| Compound | Energy gap (eV) |
|---|---|
| LuMnO3 | 1.1 |
| SmOCl | 4.74 |